Table 7. Band gap of some solids
Material	E_g (eV)
MoAl3	0
Am	0
Ar	14.2
AsSBr	2.5
GaAs0.4P0.6	2.1
As2O3	4.0
CaPd2As2	0
PtAs2	0.5
PdPAs	0.45
As2Se3	2.1